What is the band gap of Al4SiO8? It is 7.7 eV. The accepted value for the band gap of Bi4O7 is around 1.82 eV. Zn2Mo3O8 and Ba2GdSbO6 have band gaps of 1.9 and 4.46 eV, respectively.